Values from experiment

compound, source, unit cell
"NaH12RuC4S2Cl4O2 (P21/c, 120 K)", measured, 12.60 Å³ per atom
"CoNiSi (Pnma, powder)", measured, a = 4.964 Å
"SrPdSi3 (I4mm, powder)", measured, a = 4.296 Å
"C13H9Se (P-1, 292 K)", measured, 11.06 Å³ per atom
"C10H22MnN4O16P4 (P-1, 291 K)", measured, 9.59 Å³ per atom
Ho9.93RuAl3.07 (P63/mmc), measured, "a = 9.424 Å, c = 9.513 Å"
RbCr5S8 (C2/m), measured, "a = 17.835 Å, b = 3.452 Å, c = 8.654 Å"
TmMnGe (Pnma), measured, "a = 6.949 Å, b = 4.056 Å, c = 8.066 Å, 18.95 Å³ per atom"
Lu4CoB13 (P4/mnc), measured, "a = 7.093 Å, c = 7.594 Å, 10.61 Å³ per atom"
"C8H9N3O2S2 (P-1, 293 K)", measured, 10.53 Å³ per atom
"Ba5P3BrO12 (P63/m, 293 K)", measured, "a = 10.342 Å, c = 7.673 Å, 16.92 Å³ per atom"
"C7H3MnO3 (P-1, 150 K)", measured, 12.14 Å³ per atom